{"formula": "FeV2O4 (Fd-3m, spinel, for V)", "source": "lab-measured", "ordered moment [μB]": 0.85}
{"formula": "GdB4 (P4/mbm, give or take 0.17, at 2.2 K, by spherical neutron polarimetry, on a single crystal, for Gd)", "source": "lab-measured", "ordered moment [μB]": 7.14}
{"formula": "MnSbPd2 (Fm-3m, for Mn)", "source": "lab-measured", "ordered moment [μB]": 4.4}
{"formula": "Fe2P (P-62m, the largest, at the site with five P neighbours, by neutron diffraction, for Fe)", "source": "lab-measured", "ordered moment [μB]": 2.2}
{"formula": "Er2CoGa8 (P4/mmm, at 0.3 K, by neutron diffraction, on a powder, for Er)", "source": "lab-measured", "ordered moment [μB]": 4.71}
{"formula": "PrFeAsO (Cmme, powder, orthorhombic low-temperature phase, for Fe, 5 K)", "source": "lab-measured", "ordered moment [μB]": 0.48}
{"formula": "Sr3Ir2O7 (Ccce, bilayer Ruddlesden-Popper, for Ir)", "source": "lab-measured", "ordered moment [μB]": 0.35}
{"formula": "Cr0.858Fe0.142 (Im-3m, for Cr, 4.2 K)", "source": "lab-measured", "ordered moment [μB]": 0.21}